Values from experiment

LiMn2O4 (Fd-3m, powder, cubic to tetragonal spinel transition): latent heat magnitude on cooling, cubic Fd-3m to low-temperature tetragonal, peak at 8.2 C by measurement -> value 6 J/g
Pu (P21/m): Heat absorbed when beta-Pu turns to gamma-Pu on heating at 214 degC; only the second of the three steps from monoclinic (P21/m) alpha-Pu to fcc delta-Pu, and of the five to bcc epsilon-Pu (positive is endothermic) by measurement -> value 2.18 J/g